CrB2 (P6/mmm): Propagation vector of the observed cycloidal order of the Cr moments, as a fraction of the 110 reciprocal lattice vector (0 is parallel order, 0.25 a turn of 90 degrees and 0.5 a turn of 180 degrees from one (11-20) Cr plane to the next) by measurement -> value 0.285 fraction of the 110 reciprocal lattice vector